Cs3Bi2I6Br3 has a forbidden gap of 2.05 eV.

Cs2TeBr4I2 is known to have a forbidden gap of around 1.73 eV.

AsI3(S8)3 has a 2.31 eV forbidden gap.

Rb2Au2I6 is a semiconductor whose forbidden gap is 1.11 eV.

The forbidden gap is 4.33 eV in Cs3ZnI5, against 2.53 eV in C5H6IN3O2.